The valence and conduction bands of Pb₅(VO₄)₃Cl are separated by 2.99 eV.

La₂O₂SO₄ exhibits a band gap of about 5.3 eV.

Another example is Bi₄O₅I₂, with a band gap of about 2.18 eV.

Take the band gap of CdTiO₃ to be 2.8 eV.